Q: What magnetic order has been measured for EuIn4Ir (Cmcm, down to 2 K, by magnetic susceptibility, on single crystals)?
A: antiferromagnetic.

Task: give the experimental result for RbUO3 (Pm-3m, in a G-type pattern, by neutron diffraction, on a powder).
Answer: magnetic order antiferromagnetic

Q: What magnetic order has been measured for Mn4Nd3Sn4 (Immm, by neutron diffraction, on a powder)?
A: antiferromagnetic.

Q: What magnetic order has been measured for FeS6Ta3 (P6322, at 10 K, by magnetisation measurements, on a single crystal)?
A: ferromagnetic.

Q: What magnetic order has been measured for NiO (Fm-3m, in a type-II pattern)?
A: antiferromagnetic.

Task: give the experimental result for RbNiBr3 (P63/mmc, in a triangular pattern).
Answer: magnetic order antiferromagnetic

Task: give the experimental result for LaFeAsO (P4/nmm, in stripes that alternate along c, at 2 K, by neutron diffraction, on a powder).
Answer: magnetic order antiferromagnetic

Q: What magnetic order has been measured for Ba2CuGe2O7 (P-421m, in an incommensurate cycloid, at 1.55 K, by neutron diffraction, on a single crystal)?
A: antiferromagnetic.

Q: What magnetic order has been measured for Ag3Co2SbO6 (C2/m, powder, monoclinic honeycomb delafossite)?
A: antiferromagnetic.

Q: What magnetic order has been measured for MnPd3 (I4/mmm, with k = (0, 0, 1), at 10 K, by neutron diffraction, on a powder)?
A: antiferromagnetic.

Task: give the experimental result for NpAs (Fm-3m, in a type-I pattern, by neutron diffraction, on a polycrystal, at low temperature).
Answer: magnetic order antiferromagnetic

Q: What magnetic order has been measured for DyMn6Sn6 (P6/mmm, with the Dy moments opposed to the Mn moments, at 20 K, by circular-dichroic photoemission, on a single crystal)?
A: ferrimagnetic.

Q: What magnetic order has been measured for NdNiSn (Pnma, of the Nd moments, at 2 K, by magnetic susceptibility, on a single crystal, for Nd)?
A: antiferromagnetic.

Task: give the experimental result for MnGa2Se4 (I-4, at 4.2 K, by neutron diffraction, on a powder).
Answer: magnetic order antiferromagnetic

Q: What magnetic order has been measured for VAgP2S6 (P2/c, with only one-dimensional magnetic correlations, by powder diffraction, on a polycrystal)?
A: none.

Task: give the experimental result for UAl3Ni2 (P6/mmm, of the U moments, an incommensurate wave with k = (0.39, 0, 1/2), at 1.8 K, by neutron diffraction, on a single crystal, for U).
Answer: magnetic order antiferromagnetic

Task: give the experimental result for EuB6 (Pm-3m, at low temperature).
Answer: magnetic order ferromagnetic

Task: give the experimental result for LuFe2Si2 (I4/mmm, down to 5 K, by magnetometry, on a polycrystal).
Answer: magnetic order none

Task: give the experimental result for UCoO4 (Imma, of the Co moments, at low temperature, for Co).
Answer: magnetic order antiferromagnetic

Task: give the experimental result for Er3Cu4Ge4 (Immm, by neutron diffraction, on a powder).
Answer: magnetic order antiferromagnetic

Q: What magnetic order has been measured for HoBi (I4/mmm, tetragonally distorted rock-salt, antiferromagnetic)?
A: antiferromagnetic.

Q: What magnetic order has been measured for MnO3Sc (P21/c, down to 2 K, by heat capacity and magnetisation)?
A: antiferromagnetic.

Task: give the experimental result for BaFe2Se3 (Pnma, orthorhombic, double chains of edge-sharing FeSe4 tetrahedra).
Answer: magnetic order antiferromagnetic

Task: give the experimental result for HoIn3 (Pm-3m, by neutron diffraction, on a powder).
Answer: magnetic order antiferromagnetic

Q: What magnetic order has been measured for Ca2Cr2O5 (Ima2, at 10 K, by neutron diffraction, on a powder)?
A: antiferromagnetic.

Task: give the experimental result for NbAlRu2 (Fm-3m, apart from clusters of magnetic defects, down to 2 K, by magnetisation measurements, on a polycrystal).
Answer: magnetic order none

Q: What magnetic order has been measured for CePtSi (I41md, down to 0.07 K, from resistivity, susceptibility and heat capacity, on a polycrystal)?
A: none.

Q: What magnetic order has been measured for VI2 (P-3m1, by neutron diffraction, on a powder, at low temperature)?
A: antiferromagnetic.

Task: give the experimental result for Fe3Pt (Pm-3m, by neutron diffraction, on a powder).
Answer: magnetic order ferromagnetic

Q: What magnetic order has been measured for EuTiO3 (I4/mcm, ceramic, tetragonal perovskite, 1.6 K)?
A: antiferromagnetic.

Task: give the experimental result for NdZn (Pm-3m, at 4.2 K, by neutron diffraction).
Answer: magnetic order antiferromagnetic

Q: What magnetic order has been measured for CoS2 (Pa-3, powder, pyrite)?
A: ferromagnetic.